Experimental results

formula	birefringence (experimental)
MoTe2 (P63/mmc, roughly, negative, for light of 1,550 nm, by spectroscopic ellipsometry, on exfoliated multilayer flakes)	1.54
SiC (R3m, 75-layer polytype, at 584 nm)	0.0409
MgGa2Se4 (I-4, at 546 nm)	0.048
CdTeMoO6 (P-421m, at 514 nm, optically negative)	0.2868
WS2 (P63/mmc, roughly, optically negative, for light of 1,550 nm, by spectroscopic ellipsometry, on exfoliated multilayer flakes)	1.31
MoSe2 (P63/mmc, at 1550 nm, layered, uniaxial, optically negative)	1.44